CsZnPrTe3
Forbidden gap: 2.12 eV

PrFe4P12
Forbidden gap: 0 eV

PrRu4Sb12
Forbidden gap: 0 eV

PrAu2Si2
Forbidden gap: 0 eV

praseodymium sesquioxide
Forbidden gap: 3.8 eV

PrMnO3
Forbidden gap: 1.0 eV

PrPt3Si
Forbidden gap: 0 eV

praseodymium scandate
Forbidden gap: 4.74 eV

praseodymium chromite
Forbidden gap: 3.2 eV

PrO2
Forbidden gap: 2.0 eV